Experimental results

CsAlBr4 (Pnma, 293 K) by measurement -> unit cell a = 12.214 Å, b = 7.53 Å, c = 9.929 Å, 38.05 Å³ per atom